YRuB₂ is a metallic conductor, and has no band gap.

WB is metallic, so its band gap is 0 eV.

Pd₃B is a metal, with no band gap.

For B₁₂Sc, the band gap is zero.

What is the band gap of YB₂C₂? It has none, as it is a metal.

ThPt₂B₂C has no band gap: it is a metal.